Ga0.997B0.003Se is characterized by a band gap of around 1.96 eV.

GaSe0.32Te0.68 (Eg = 1.77 eV) is a semiconductor.